{"formula": "C16H8O3 (P21/c)", "source": "experimental", "unit cell": "10.56 Å³ per atom"}
{"formula": "Zn2NiP2H8O12 (Pnma, 293 K)", "source": "experimental", "unit cell": "a = 10.562 Å, b = 18.224 Å, c = 5.013 Å, 9.65 Å³ per atom"}
{"formula": "MgCr2O4 (Fd-3m, 293 K)", "source": "experimental", "unit cell": "a = 8.329 Å, 10.32 Å³ per atom"}
{"formula": "Ca0.84Pr1.16CoO4 (I4/mmm)", "source": "experimental", "unit cell": "a = 3.754 Å, c = 11.984 Å"}
{"formula": "CdH12C4Br4N2F4 (Pbca, 100 K)", "source": "experimental", "unit cell": "a = 7.664 Å, b = 22.644 Å, c = 7.87 Å, 12.65 Å³ per atom"}
{"formula": "Zr2Al0.35Pb0.65C (P63/mmc)", "source": "experimental", "unit cell": "a = 3.365 Å, c = 14.645 Å"}
{"formula": "La2Sn2O7 (Fd-3m, powder, cubic pyrochlore)", "source": "experimental", "unit cell": "a = 10.697 Å"}
{"formula": "Nb2SnC (P63/mmc, ceramic, hexagonal H-phase (Cr2AlC type, MAX phase))", "source": "experimental", "unit cell": "a = 3.245 Å, c = 13.77 Å"}